In0.93Ga0.07As
Band gap: 0.48 eV

Ga0.6In0.4As
Band gap: 0.9 eV